Researchers measured ZrSiO4 (I41/amd, 298.15 K) and found that its heat capacity is 99 J/(mol K).
When TiC (Fm-3m, 298 K) is measured, the heat capacity is 34 J/(mol K).
When SrPd2As2 (I4/mmm, 300 K) is measured, the heat capacity is 124 J/(mol K).
When Al (Fm-3m, 298.15 K) is measured, the heat capacity is 24 J/(mol K).
When FeAl2O4 (Fd-3m, polycrystal, 298.15 K) is measured, the heat capacity is 124 J/(mol K).
Researchers measured H3BO3 (P-1, 298.15 K) and found that its heat capacity is 86 J/(mol K).
When KI (Fm-3m, 298.15 K) is measured, the heat capacity is 53 J/(mol K).
When ZnO (P63mc, 298.15 K) is measured, the heat capacity is 40 J/(mol K).
When SiC (F-43m, 298.15 K) is measured, the heat capacity is 27 J/(mol K).
When Cs2CO3 (P21/c, 298.15 K) is measured, the heat capacity is 124 J/(mol K).
When AlHO2 (Cmc21, 298.15 K) is measured, the heat capacity is 54 J/(mol K).
Researchers measured VTe2 (C2/m, 298.15 K) and found that its heat capacity is 74 J/(mol K).
When Se (P3221, 298.15 K) is measured, the heat capacity is 25 J/(mol K).
Researchers measured V2O5 (Pmmn, powder, 298 K) and found that its heat capacity is 128 J/(mol K).
When Gd2O3 (C2/m, 298.15 K) is measured, the heat capacity is 105 J/(mol K).
Researchers measured Al0.5Sb0.5 (F-43m, 298 K) and found that its heat capacity is 23 J/(mol K).
Researchers measured NaBF4 (Cmcm, 298.15 K) and found that its heat capacity is 120 J/(mol K).
Researchers measured Ag (Fm-3m, 298.2 K) and found that its heat capacity is 25 J/(mol K).
Researchers measured ZnCO3 (R-3c, 298.15 K) and found that its heat capacity is 80 J/(mol K).
When As (R-3m, 298.15 K) is measured, the heat capacity is 25 J/(mol K).
Researchers measured Hg2SO4 (P2/c, 298.15 K) and found that its heat capacity is 132 J/(mol K).
Researchers measured Nb2.8SiNi2O0.44 (Fd-3m, 295 K) and found that its heat capacity is 143 J/(mol K).
When AlPO4 (P3221, 298.15 K) is measured, the heat capacity is 93 J/(mol K).
When Fe2SiO4 (Pnma, 298.15 K) is measured, the heat capacity is 132 J/(mol K).